The conduction band of CaZn2N2 lies approximately 1.9 eV above its valence band. CaV2O4 is known to have a forbidden gap of 0.07 eV. CaLa4Ti4O15 is known to have a forbidden gap of 3.79 eV. The forbidden gap of Ca3GeO is approximately 0.8 eV. Ca6Sb0.94Bi1.06N2 is characterized by a forbidden gap of around 1.1 eV. How wide is the forbidden gap in Ca0.98Mg0.02TiO3? It's around 3.44 eV.